Experimental results

- Sn (I41/amd, film, 1 K): Relative shift with hydrostatic pressure, d ln(ω)/dP, of the singularity at 3.5 meV in the phonon spectrum of β-Sn, between 0 and about 10 kbar at 1 K (positive means stiffening on compression; uncertainty about 20%): value (measured) 6.3 1e-6 1/bar